Some typical values of the bandgap are 0.4 eV for chromium silicon tritelluride (CrSiTe₃), 0.17 eV for Mn(BiTe₂)₂, 0.58 eV for Ge₈Sb₂Te₁₁ and 0 eV for UTeO.